- ZnGeAs2 (I-42d): Solubility limit of Cd on the Zn site of chalcopyrite ZnGeAs2: the largest Cd fraction x at which Zn-rich Zn1-xCdxGeAs2 is a single-phase solid solution (two phases for x between 0.2 and 0.85; temperature not stated): value (lab-measured) 0.2 Cd fraction x of the Zn sites